Table 8. Bandgap of some solids
Material	E_g (eV)
BaCuSeF	3.0
BaSn2S5	2.35
BaHf0.057Zr0.943S3	1.87
Cu2BaSnSe3S	1.55
BaRu2As2	0
BaFe1.79Se3	0.3